Table 7. Band gap of some solids
Material	E_g (eV)
LiInSe₂	2.86
Li₂B₄O₇	10.1
Li₂BaGeS₄	3.66
LiI	6.1
Li	0
LiMgBi	0.4